Laboratory data

Q: What unit cell has been measured for SrH6C4O7 (P21, 298 K)?
A: 10.15 Å³ per atom.

Task: give the experimental result for LiNiFeF6 (P42/mnm).
Answer: unit cell a = 4.644 Å, c = 9.101 Å

Q: What unit cell has been measured for Nb2Se3 (P21/m)?
A: a = 6.503 Å, b = 3.434 Å, c = 9.215 Å.

Task: give the experimental result for YMoB4 (Pbam).
Answer: unit cell a = 6.028 Å, b = 11.645 Å, c = 3.612 Å

Q: What unit cell has been measured for RbAgSe4 (P212121)?
A: a = 5.809 Å, b = 8.927 Å, c = 13.435 Å, 29.03 Å³ per atom.

Q: What unit cell has been measured for CsH2SNO3 (P21/c, 298 K)?
A: 14.83 Å³ per atom.

Task: give the experimental result for Fe2BP3O12 (P63/m, 293 K).
Answer: unit cell a = 8.031 Å, c = 7.409 Å, 11.49 Å³ per atom

Q: What unit cell has been measured for Nb0.4Ti0.6Se2 (P-3m1)?
A: a = 3.507 Å, c = 6.104 Å.

Task: give the experimental result for GdAuAs2 (P4/nmm, powder).
Answer: unit cell a = 4.016 Å, c = 10.148 Å

Q: What unit cell has been measured for SiSe2 (Ibam)?
A: b = 9.669 Å.

Task: give the experimental result for CoSb (P63/mmc).
Answer: unit cell a = 3.866 Å, c = 5.188 Å, 16.79 Å³ per atom

Q: What unit cell has been measured for CsCu2I3 (Cmcm)?
A: a = 10.505 Å, b = 13.147 Å, c = 6.072 Å, 34.94 Å³ per atom.

Task: give the experimental result for Y0.8La0.2 (P63/mmc).
Answer: unit cell a = 3.664 Å, c = 5.812 Å

Q: What unit cell has been measured for Sc2FeS4 (Fd-3m)?
A: a = 10.501 Å, 20.68 Å³ per atom.

Q: What unit cell has been measured for RbAmCO5 (P63/mmc)?
A: a = 5.12 Å, c = 10.46 Å.

Task: give the experimental result for As4S5 (P21/m).
Answer: unit cell 25.17 Å³ per atom

Task: give the experimental result for Cs2MnSnTe4 (Fddd).
Answer: unit cell a = 6.819 Å, b = 15.063 Å, c = 25.967 Å, 41.67 Å³ per atom

Q: What unit cell has been measured for MnGe (P213, cubic B20 (FeSi type))?
A: a = 4.797 Å.

Q: What unit cell has been measured for MgUB2O7 (Pbcm)?
A: a = 7.315 Å, b = 9.747 Å, c = 7.911 Å, 12.82 Å³ per atom.

Task: give the experimental result for YbCu5 (P6/mmm).
Answer: unit cell a = 4.995 Å, c = 4.118 Å, 14.83 Å³ per atom

Q: What unit cell has been measured for Nb3Pt0.7Rh0.3 (Pm-3n)?
A: a = 5.149 Å.

Task: give the experimental result for Yb3Al5O12 (Ia-3d, 293 K).
Answer: unit cell a = 11.928 Å, 10.61 Å³ per atom

Task: give the experimental result for H7C2N6O (P21/c, 173 K).
Answer: unit cell 8.35 Å³ per atom

Q: What unit cell has been measured for Cu2H4C5SNCl (Pc, 298 K)?
A: 12.55 Å³ per atom.

Task: give the experimental result for MoPt2 (Immm).
Answer: unit cell a = 2.748 Å, b = 3.915 Å, c = 8.238 Å, 14.77 Å³ per atom

Task: give the experimental result for Gd0.99Nd0.01ScO3 (Pnma).
Answer: unit cell b = 7.931 Å

Task: give the experimental result for U2IrC2 (I4/mmm).
Answer: unit cell a = 3.48 Å, c = 12.482 Å, 15.12 Å³ per atom

Task: give the experimental result for C8H7Co2O6P (Cc, 293 K).
Answer: unit cell 9.93 Å³ per atom

Q: What unit cell has been measured for Cs2CdBr4 (Pnma)?
A: a = 10.235 Å, b = 7.946 Å, c = 13.977 Å, 40.60 Å³ per atom.

Q: What unit cell has been measured for AgAu2F8 (P21/c)?
A: 14.38 Å³ per atom.

Q: What unit cell has been measured for ErCuTe2BrO6 (P21/c, 293 K)?
A: 16.88 Å³ per atom.

Task: give the experimental result for CaH2O2 (P-3m1, 83 K).
Answer: unit cell a = 3.585 Å, c = 4.871 Å, 10.84 Å³ per atom